CsEuAsS3
Energy gap: 2.0 eV

Ba1.9Eu0.1MgSi2O7
Energy gap: 6.89 eV

Eu(ZnAs)2
Energy gap: 1.12 eV

CsEuCl3
Energy gap: 2.91 eV

Eu2CuO4
Energy gap: 1.7 eV

Eu2O3
Energy gap: 4.3 eV

EuIr4In2Ge4
Energy gap: 0.26 eV

ThNF
Energy gap: 3.0 eV

Sr2SnSe3F2
Energy gap: 2.24 eV

EuAgSeF
Energy gap: 2.11 eV